| Crystal | E_g (eV) |
|---|---|
| CaPd2Bi2 | 0 |
| Nb2PdS5 | 0 |
| GePdYb | 0 |
| Ca3Pd4Bi8 | 0 |